| Crystal | Eg (eV) |
|---|---|
| BiMnO₃ | 0.9 |
| MnO | 3.6 |
| ZnMn₂O₄ | 1.7 |
| Mn₂P | 0 |
| Na₈Mn₂(Ge₂Se₆)₂ | 1.95 |
| Ag₂MoO₄ | 3.38 |
| BaMoO₄ | 4.43 |
| Mo | 0 |
| Tl₂Mo₆Se₆ | 0 |
| NiMoO₄ (C2/m) | 2.2 |